Table 5. Band-gap energy of some solids
Material	$E_g$ (eV)
Cu3TbS3	1.62
CuBiSeCl2	1.33
copper thiochromite (CuCr2S4)	0
Cu6Si6O24H12	3.8